{"formula": "Te3As2 (C2/m, polycrystal): Solubility limit of Cr in monoclinic As2Te3 at room temperature, as mol % Cr2Te3 along the As2Te3-Cr2Te3 join (Cr nominally replaces As, not Te), in alloys annealed at 330 degC. Alloys richer in Cr also contain a second phase, CrAsTe3", "source": "measured", "value [mol % Cr2Te3]": 3.5}